The band gap is 0.2 eV for PbBi2Te4, 3.3 eV for Cs2Te, 0.98 eV for Mo0.91W0.09Te2 and 2.7 eV for Hg3Te2Br2.